Task: give the experimental result for CuBiW2O8 (P-1, powder, triclinic, steady-state photoluminescence).
Answer: smallest direct gap 1.97 eV

Task: give the experimental result for ZnCu2SiS4 (Pmn21, electrolyte electroreflectance, in the basal plane).
Answer: smallest direct gap 3.35 eV